Band gap
- CsSbS₆: 2.25 eV
- RbGaGeS₄: 3.26 eV
- boron thiophosphate (BPS₄): 3.3 eV
- antimony sulfide (Sb₂S₃): 1.7 eV